Band gap
- BaTiS3: 0.3 eV
- Cu0.8Ag0.2In5S8: 1.34 eV